composition	unit cell (measured)
Ga4Hg11As4Br16 (C2/m)	31.84 Å³ per atom
La0.4Pr0.3Ca0.1Sr0.2MnO3 (Pnma, orthorhombic perovskite, Pnma setting, 300 K)	a = 5.461 Å, b = 7.718 Å, c = 5.492 Å
CaCu3Ti4O12 (Im-3, ceramic, cubic double perovskite)	a = 7.394 Å
C24H12B2N4S4 (P-1, 173 K)	a = 7.862 Å, b = 8.386 Å, c = 9.745 Å
AlBO3 (R-3c)	a = 4.464 Å, c = 13.745 Å
OsN2 (Pnnm)	a = 4.102 Å, b = 4.91 Å, c = 2.714 Å
VRh3 (Pm-3m)	a = 3.784 Å, 13.55 Å³ per atom
CeRhGe3 (I4mm, 300 K)	a = 4.398 Å
YH5Se2O8 (P212121, 120 K)	a = 6.548 Å, b = 6.899 Å, c = 16.202 Å, 11.44 Å³ per atom
RbHoO2 (R-3m)	a = 3.46 Å, c = 19.4 Å, 16.76 Å³ per atom
Ba0.9La0.1FeO2.71 (Pm-3m)	a = 4.009 Å
PbC2O3N8H6 (P21/c, 296 K)	10.95 Å³ per atom
C10H8CoN6O4S2 (P-1, 293 K)	11.43 Å³ per atom
BaCdFeF7 (C2/c)	a = 13.852 Å, b = 5.39 Å, c = 15.023 Å
Gd2Mo3O12 (Pba2)	a = 10.386 Å, b = 10.419 Å, c = 10.7 Å, 17.03 Å³ per atom
BaB2O4 (R3c, 173 K)	a = 12.583 Å, c = 12.729 Å, 13.85 Å³ per atom